Dy4Ti(SeO)4 and dithallium trioxide have band gaps of 0.31 and 1.4 eV, respectively. Zirconium tungstate (ZrW2O8) exhibits a band gap of approximately 4.0 eV. For SrNb2V2O11, the band gap is about 2.01 eV. The band gap in stannic oxide (SnO2) amounts to approximately 3.6 eV. K2Cd(SeO3)2 possesses a band gap of approximately 4.77 eV. For bismuth titanium niobate (Bi3TiNbO9), the band gap is about 3.1 eV. Trivanadium pentoxide (V3O5) has a band gap of 0.62 eV. Li2SnTeO6 is a wide-gap material with a band gap of approximately 4.0 eV. Sodium vanadium trioxide is a wide-gap material with a band gap of around 3.1 eV.